Measured properties

Researchers measured SnPO3F (P21/c) and found that its unit cell is 14.88 Å³ per atom. When AlO(OH) (Cmcm, powder, boehmite, orthorhombic, Cmcm setting) is measured, the unit cell is a = 2.868 Å, b = 12.214 Å, c = 3.694 Å. When Co2FeSi (Fm-3m, full-Heusler L2_1) is measured, the unit cell is a = 5.66 Å. Researchers measured PbH5C4O2Cl (P21/c, 296 K) and found that its unit cell is 11.29 Å³ per atom. Researchers measured C4H5NO4S (P-1, 150 K) and found that its unit cell is a = 6.331 Å, b = 7.472 Å, c = 7.715 Å. When NiCN2 (P63/mmc, 293 K) is measured, the unit cell is a = 3.153 Å, c = 9.272 Å, 9.98 Å³ per atom. Researchers measured C8H6ClN3O (P-1, 296 K) and found that its unit cell is 10.88 Å³ per atom. Researchers measured BaZn2As2 (Pnma) and found that its unit cell is a = 10.01 Å, b = 4.246 Å, c = 10.91 Å, 23.19 Å³ per atom. Researchers measured AsH8CN3O4 (P21/c, 295 K) and found that its unit cell is 9.58 Å³ per atom. Researchers measured CdH6C6N4Cl2 (P21/c, 296 K) and found that its unit cell is 12.27 Å³ per atom. Researchers measured V2P4PbO14 (P-1) and found that its unit cell is 12.33 Å³ per atom. When SrTl (Pm-3m) is measured, the unit cell is a = 4.024 Å, 32.58 Å³ per atom. When Ca0.98Mn0.005Nd0.01Mo0.985W0.015O4 (I41/a, doped, scheelite-type tetragonal, 293 K) is measured, the unit cell is a = 5.228 Å, c = 11.433 Å. Researchers measured RbH (Fm-3m, powder) and found that its unit cell is a = 6.036 Å. When LaSeF (P63/mmc) is measured, the unit cell is a = 4.217 Å, c = 8.188 Å. When CeMg2Ag (Fm-3m) is measured, the unit cell is a = 7.294 Å, 24.25 Å³ per atom. Researchers measured SrNdCuS3 (Pnma, powder, 295 K) and found that its unit cell is b = 4.085 Å. Researchers measured Co2CuS4 (Fd-3m) and found that its unit cell is a = 9.458 Å, 15.11 Å³ per atom. When TbB4 (P4/mbm, powder, 295 K) is measured, the unit cell is a = 7.119 Å, c = 4.029 Å. Researchers measured Lu4Zn5Ge6 (Cmc21) and found that its unit cell is a = 4.179 Å, b = 18.368 Å, c = 15.05 Å, 19.25 Å³ per atom. When LaTaO2N (Imma, powder, orthorhombic perovskite, Imma setting) is measured, the unit cell is a = 5.716 Å, b = 8.065 Å, c = 5.744 Å. When MgNi3C0.9B0.1 (Pm-3m, 295 K) is measured, the unit cell is a = 3.817 Å. When Nd2NiRuO6 (P21/c, powder) is measured, the unit cell is a = 5.43 Å, b = 5.679 Å. When PH3O4 (P212121, 295 K) is measured, the unit cell is a = 4.598 Å, b = 8.443 Å, c = 14.304 Å, 8.68 Å³ per atom.